Sr2CuO3 (Immm, orthorhombic chain cuprate, for Cu) by measurement -> ordered moment 0.06 μB